bismuth silicon oxide (Bi₁₂SiO₂₀)
Band gap: 3.25 eV

Bi₂Pt
Band gap: 0 eV

Bi₃Rh
Band gap: 0 eV

bismuth tetroxide (BiO₂)
Band gap: 2.0 eV

bismuth titanate (Bi₄Ti₃O₁₂)
Band gap: 3.1 eV

BiBr0.5I0.5
Band gap: 0.1 eV

Sr3.00N0.97O0.050Bi1.060
Band gap: 0.89 eV

bismuth oxide bromide (BiOBr)
Band gap: 2.75 eV

Ca₄Bi₆O₁₃
Band gap: 2.82 eV

Cs3Sb0.48Bi1.52Cl9
Band gap: 2.88 eV